Ti has no band gap: it is a metal. Ti2S is metallic, so its band gap is 0 eV. FeTi is metallic, so its band gap is 0 eV. Going from Bi2Ti2O7 to Ti0.99Sn0.01O2, the band gap rises from 3.0 eV to 3.32 eV. The band gap of Ti3Se4 is 0 eV, as it is metallic.